What is the band gap of UCoGe? It has none, as it is a metal.

The conduction band of RbCl lies approximately 8.29 eV above its valence band.

For CuSe2Cl, the band gap is around 1.45 eV.

RhTeCl is a semiconductor. Its band gap is about 0.7 eV.

DyOCl is an insulator with a band gap of 5.72 eV.

Another example is Nb3Cl8, with a band gap of 1.12 eV.